BaCd2P2
Bandgap: 1.46 eV

BaBrF
Bandgap: 8.3 eV

BaGe7P12
Bandgap: 1.6 eV

BaCuTeF
Bandgap: 2.3 eV

BaSn3
Bandgap: 0 eV

BaZrN2
Bandgap: 1.97 eV